ZrNiSn is a narrow-gap material. Its band gap is 0.46 eV. The band gap in NiBr2 amounts to about 3.5 eV. For TlNi2S2, the band gap is zero. K(NiS)2 is a metal (Eg = 0 eV). Going from Mg2NiH4 to Ne, the band gap rises from 1.68 eV to 21.58 eV.